Some typical values of the forbidden gap are 0.7 eV for PdS2, 0 eV for ThPd2B2C, 0 eV for CePd2Ga, 0 eV for LaPd2Ge2, 0 eV for PdSb2 and 0 eV for BiPd.